How wide is the forbidden gap in Ti(SnO2)2? It's around 1.5 eV.

Ti2InC is a metallic conductor, and has no forbidden gap.

Lanthanum titanium trioxide (LaTiO3) is a narrow-gap material. Its forbidden gap is 0.2 eV.

Another example is Li2TiTeO6, with a forbidden gap of approximately 3.67 eV.

What is the forbidden gap of titanium digermanide? It has none, as it is a metal.

How wide is the forbidden gap in Na2La2Ti3O10? It's 3.5 eV.

For CeTi2O6, the forbidden gap is 2.7 eV.

Barium dititanate (BaTi2O5) exhibits a forbidden gap of approximately 3.4 eV.

Calcium titanate (CaTiO3) has a 3.5 eV forbidden gap.

Another example is Ca0.98Mg0.02TiO3, with a forbidden gap of 3.44 eV.